GaP0.2As0.8 has a band gap of 1.65 eV.

$E_g$(GaAs0.5Sb0.5) = 0.81 eV.

Mg₃As₂ possesses a band gap of around 2.6 eV.

MnAs is metallic, so its band gap is 0 eV.

For NdCoAsO, the band gap is zero.

The band gap in Cs₃BAs₂ amounts to 1.8 eV.